Ba₃In₂Cu₂Se₂O₅ is a semiconductor with a bandgap of 1.32 eV.

NaSc(SeO₃)₂ has a 5.5 eV bandgap.